E_g(SmHfO₂N) = 2.85 eV. Consider Sm₄Se₃O₄, which has a bandgap of around 1.9 eV. How wide is the bandgap in silicon triboride (SiB₃)? It's about 2.0 eV. The bandgap of K₂EuSiSe₅ is 2.0 eV. NbSiAs is metallic, so its bandgap is 0 eV. Calcium disilicide (CaSi₂) is metallic, so its bandgap is 0 eV. The bandgap of Ag₂CdSiS₄ (2.56 eV) is narrower than that of beryllium aluminum silicate (Be₃Al₂Si₆O₁₈) (8.9 eV). For Cu2.07Zn1.06Ge0.86Si0.10Se4, the bandgap is approximately 1.36 eV. LaRh₃Si₂ is a metallic conductor, and has no bandgap.